Table 4. Band gap of some solids
Material	$E_g$ (eV)
Nd2Se3	1.6
Nd2Hf2O7	5.0
NdAl4Ge2Au	0
Ne	21.58
CeNiIn4	0
NiNb2O6	2.2
Bi3Ni	0
Y3Ni	0
NiBr2	3.5
YbNi4As2	0